Experimental results

[experimental] Rb5SiAs3 (Pnma): unit cell = a = 14.169 Å, b = 5.671 Å, c = 15.479 Å, 34.55 Å³ per atom
[experimental] Sc6RhTe2 (P-62m, polycrystal, 295 K): unit cell = c = 3.808 Å
[experimental] YbAsO4 (I41/amd, 293 K): unit cell = a = 6.971 Å, c = 6.243 Å, 12.64 Å³ per atom
[experimental] BaFe2As1.3P0.7 (I4/mmm, 10 K): unit cell = c = 12.733 Å
[experimental] C16H11O (P21/c, 93 K): unit cell = 9.72 Å³ per atom
[experimental] EuIn4Cu (Cmcm): unit cell = a = 4.493 Å, b = 16.935 Å, c = 7.373 Å, 23.38 Å³ per atom
[experimental] BaHoFe2O5 (Pmma): unit cell = a = 8.023 Å, b = 3.849 Å, c = 7.543 Å, 12.94 Å³ per atom
[experimental] KTcO4 (I41/a): unit cell = a = 5.647 Å, c = 12.91 Å
[experimental] GaAgTe2 (I-42d): unit cell = a = 6.29 Å, c = 11.94 Å
[experimental] CdBiS2Cl (Pnma, 293.15 K): unit cell = b = 3.97 Å
[experimental] KNdS2O8 (P-1): unit cell = 13.70 Å³ per atom
[experimental] PbSbO2Cl (Cmcm): unit cell = a = 5.603 Å, b = 12.245 Å, c = 5.448 Å
[experimental] BaCuSi4O10 (P4/ncc, 298 K): unit cell = a = 7.443 Å, c = 16.145 Å, 13.98 Å³ per atom
[experimental] C8H12ClNO2 (P-1, 100 K): unit cell = 8.71 Å³ per atom
[experimental] C5H4ClN2O2Rh (P21/c, 180 K): unit cell = a = 10.412 Å, b = 6.762 Å, c = 13.976 Å
[experimental] Cs2BiPWO8 (Ibca, 293 K): unit cell = a = 7.141 Å, b = 12.635 Å, c = 21.314 Å, 18.49 Å³ per atom
[experimental] ErSn1.08Ge0.92 (Cmcm, 120 K): unit cell = a = 4.209 Å, b = 16.006 Å, c = 4.029 Å
[experimental] H5C5SN (P21/c, 173 K): unit cell = 10.82 Å³ per atom
[experimental] ZnGeN2 (Pna21, powder): unit cell = a = 5.467 Å, b = 6.446 Å, c = 5.191 Å
[experimental] C4H6O4 (P21/c, 273 K): unit cell = a = 3.873 Å, b = 11.875 Å
[experimental] Cs2SnCu3F12 (P21/c, powder, monoclinic distorted kagome, P21/n setting, 100 K): unit cell = a = 7.901 Å, b = 7.1 Å, c = 10.597 Å
[experimental] C7H20N3I3 (R3, ferroelectric trigonal perovskite): unit cell = a = 7.259 Å
[experimental] CaCoSi2O6 (C2/c): unit cell = 11.09 Å³ per atom
[experimental] Cu2H14C5N2Cl4 (P212121, 293 K): unit cell = a = 6.194 Å, b = 12.544 Å, c = 15.561 Å, 11.20 Å³ per atom
[experimental] MgCNi3 (Pm-3m, powder, cubic antiperovskite): unit cell = a = 3.806 Å
[experimental] CaHgH16Br4O8 (Cmce): unit cell = a = 12.201 Å, b = 13.292 Å, c = 13.695 Å, 9.25 Å³ per atom
[experimental] AlGa(PO4)2 (C2221): unit cell = a = 7.029 Å, b = 7.013 Å, c = 6.919 Å
[experimental] GdNiSn (Pnma): unit cell = a = 7.237 Å, b = 4.48 Å, c = 7.683 Å, 20.76 Å³ per atom
[experimental] BaLi2Pb (Pmmn): unit cell = c = 6.452 Å
[experimental] CuWO4 (P-1): unit cell = 11.02 Å³ per atom
[experimental] Rb2Sr(CrO4)2 (R-3m, powder, 298 K): unit cell = a = 5.745 Å, c = 21.854 Å
[experimental] LaNiAs (P63/mmc): unit cell = a = 4.162 Å, c = 16.361 Å